Ca₂Os₂O₇
Band gap: 0.24 eV

K₄Nb₆O₁₇
Band gap: 3.3 eV

SrHfO₃
Band gap: 6.1 eV

Gd₂SeO₂
Band gap: 3.6 eV

Sr₂CaTeO₆
Band gap: 3.75 eV

Ba₂WO₅
Band gap: 3.9 eV